Experimental results

As measured, MnSb (P63/mmc, 298 K) is found to have a formation enthalpy of -50 kJ/mol.
As measured, IrGa (Pm-3m, give or take 0.019, by direct synthesis calorimetry) is found to have a formation enthalpy of -86.6 kJ/mol.